La₂Se₃
Forbidden gap: 2.3 eV

Al0.28In1.72Se3
Forbidden gap: 2.0 eV